Table 7. Gap of some solids
Material	E_g (eV)
NaBi₃O₄Cl₂	3.04
PbBi₄Te₇	0.2
Cs₂KBiCl₆	3.35
Cs3Bi2Br4.44I4.56	2.13
Bi₄Cl₃IO₄	2.24
BiMn₂O₅	1.2
Bi₁₂SnO₂₀	2.86
Bi₃Rh	0
BiZn₂VO₆	2.4
bismuth manganese trioxide (BiMnO₃)	0.9